Experimental results

Experiment gives YVO3 (Pnma) a unit cell of c = 5.282 Å. Experiments find that K3Na4Si3BF22 (Imm2) has a unit cell of a = 5.522 Å, b = 17.106 Å, c = 9.175 Å, 13.13 Å³ per atom. Experiments find that Mn0.95Co0.05NiGe (P63/mmc) has a unit cell of a = 4.082 Å, c = 5.398 Å. Experiments find that H7C6BrNCl (P-1, 153 K) has a unit cell of 11.65 Å³ per atom. Experiments find that SrNdFeRuO6 (Pnma, 300 K) has a unit cell of c = 5.536 Å. Experiment gives CeInCu2 (Fm-3m) a unit cell of a = 6.791 Å, 19.57 Å³ per atom. Experiment gives LaTaO4 (P21/c, ceramic, monoclinic P21/c) a unit cell of a = 7.701 Å, b = 5.561 Å. Experiments find that C3H6O2N10 (Pc, 153 K) has a unit cell of 10.40 Å³ per atom. Experiment gives BH4C6Br3 (I41/a, 173 K) a unit cell of a = 29.446 Å, c = 4.023 Å, 15.57 Å³ per atom. Experiments find that Li1.27Cr0.2Mn0.53O2 (R-3m, powder, layered alpha-NaFeO2 type, hexagonal setting) has a unit cell of a = 2.864 Å, c = 14.264 Å. Experiments find that Gd(SiNi)2 (I4/mmm, polycrystal, 20 K) has a unit cell of a = 3.973 Å, c = 9.583 Å. Experiments find that Cr0.7V0.3O2 (P42/mnm) has a unit cell of a = 4.494 Å, c = 2.891 Å. Experiment gives Sn4OF6 (P212121) a unit cell of a = 4.94 Å. Experiments find that Ba1.5Sr1.5V2O8 (R-3m) has a unit cell of a = 5.708 Å, c = 20.691 Å. Experiments find that C21H12OS2 (P2/c, 293 K) has a unit cell of a = 16.974 Å, b = 6.496 Å, c = 7.115 Å. Experiments find that Tm2Zr2O7 (Fm-3m) has a unit cell of a = 5.185 Å.